Bandgap
- C₅H₆ClN₃O₂: 2.87 eV
- Pb₂NbO₂(SeO₃)₂Cl: 3.67 eV
- SrRuO₃: 0 eV
- LaNiAsO: 0 eV
- ZrV₂O₇: 2.05 eV
- Si₃(BiO₃)₄: 4.35 eV